Values from experiment

compound	mean speed of sound (measured) [km/s]
ScAuSn (F-43m, polycrystal)	2.9